The energy gap is 4.91 eV for CaAlSiN3, 0.17 eV for CaAs3, 2.6 eV for CsCdGdSe3, 2.4 eV for CsCdCeSe3, 2.16 eV for Cs2CdSn3Se8 and 1.71 eV for Tl2CdGeSe4.